RuS1.92 is a semiconductor whose forbidden gap is 1.29 eV. The forbidden gap of Nb2Ru3 is 0 eV, as it is metallic. CeRu3B2 is a metal ($E_g$ = 0 eV). Ruthenium diselenide is a semiconductor whose forbidden gap is approximately 0.9 eV. For monostrontium ruthenate (SrRuO3), the forbidden gap is zero. LiRh has no forbidden gap: it is a metal. What is the forbidden gap of NbPRh? It has none, as it is a metal. U3Sb4Rh3 is a metal, with no forbidden gap. Rh17S15 has no forbidden gap: it is a metal. For AgRhO2, the forbidden gap is about 1.7 eV.